Table 5. Band gap of some solids
Material	E_g (eV)
BS	3.1
Mg10Ir19B16	0
YRh4B4	0
NbRuB	0